Manganese aluminum boride (Mn₂AlB₂) is metallic, so its forbidden gap is 0 eV.

For B₂LaRh₃, the forbidden gap is zero.